## Bi2Rh (P-1)
Lab-measured results
band topology: weak

## HgTe (F-43m, with its strain fully relaxed, at 15 K, by angle-resolved photoemission, on a film)
Lab-measured results
band topology: touching